Values from experiment

[experimental] PbSbO2Br (I4/mmm, UV/Vis diffuse reflectance): band gap = 2.67 eV
[experimental] Cu0.96Zn0.04I (F-43m, doped, zinc blende (gamma), UV-Vis absorption, 300 K): band gap = 3.0 eV